The conduction band of Na₂SrSiS₄ lies approximately 3.87 eV above its valence band.

The conduction band of discandium trisulfide lies approximately 2.8 eV above its valence band.

Consider BaGeOS₂, which has a band gap of approximately 4.43 eV.

E_g(Bi1.1Sb0.9Te2S) = 0.36 eV.

What is the band gap of HfS0.4Se1.6? It is approximately 1.35 eV.

GdMo₆S₈ is metallic, so its band gap is 0 eV.